composition	unit cell (measured)
C8H9 (P-1, 293 K)	8.9 Å³ per atom
H6C3SN (P21/c, 293 K)	9.4 Å³ per atom
UO3 (Fddd)	a = 9.71 Å, b = 9.79 Å, c = 19.93 Å
CuTe (Pmmn, powder)	b = 4.09 Å
Mn7BiO12 (Cm, 295 K)	c = 7.52 Å
Na2CaMgP2O8 (P-3m1)	a = 5.31 Å, c = 7.24 Å, 12.6 Å³ per atom
Ti0.9001Al0.0999 (P63/mmc)	a = 2.93 Å, c = 4.67 Å
Pt (Fm-3m)	a = 3.92 Å, 15.1 Å³ per atom
Eu2MnSi2O7 (P-421m, powder, 295 K)	a = 8.14 Å, c = 5.16 Å
UNiSn (F-43m)	a = 6.41 Å, 21.9 Å³ per atom
Zn0.9784Cd0.0216S (F-43m, 298 K)	a = 5.42 Å
VNiSi (Pnma, powder)	b = 3.58 Å